Table 4. Bandgap of some solids
Material	E_g (eV)
K2Zn3S4	3.7
BaScCuS3	2.06